Band gap
- iron tetraphosphide (FeP₄): 0.32 eV
- LuFe₂O₄: 0.5 eV
- triiron aluminide (Fe₃Al): 0 eV
- Cs₂FeP₂Se₆: 2.02 eV
- cadmium iron oxide: 2.3 eV
- Ga₄Fe₃: 0 eV
- CrFeO₃: 1.67 eV
- iron diarsenide (FeAs₂): 0.2 eV
- BiFeWO₆: 2.35 eV
- iron arsenic sulfide: 0.78 eV